$E_g$(LiLu(MoO4)2) = 3.58 eV.

It takes approximately 1.06 eV to lift an electron across the band gap of LiAsSe2.